| compound | value [1e-6 1/K], lab-measured |
|---|---|
| HgS (F-43m, in the basal plane, 293 to 473 K): Linear thermal expansion coefficient of HgS in the cinnabar (P3121) structure, perpendicular to the c axis, between 20 and 200 degC (the cinnabar phase's own value, not a difference from zinc blende) | 18.1 |
| NiS (R3m): Linear thermal expansion coefficient of unchanged R3m millerite (beta-NiS), the reference for 16.5e-6 1/K in the NiAs-type (P63/mmc) phase; no axis or temperature range stated | 14.5 |
| TiO2 (I41/amd, powder, in the basal plane, 300 K): Linear thermal expansion coefficient along the a axis at room temperature (27 degC), in static air, after the change from anatase to rutile: rutile's own value, against 4.55063e-6 1/K for anatase in the same study (positive is expansion on heating) | 6.8124 |
| GeTe (R3m, polycrystal): Mean linear thermal expansion coefficient of the rhombohedral phase, below its transition to cubic, with 5% of the Ge in GeTe replaced by Mg; up from 11.2e-6 1/K in undoped GeTe | 16.6 |